C24H66N6O3Bi3I17
Forbidden gap: 1.59 eV

Ba3Sn0.87Bi2.13Se8
Forbidden gap: 0.79 eV

Hg4BiSe2Cl5
Forbidden gap: 2.53 eV

dysprosium bismuthide
Forbidden gap: 0 eV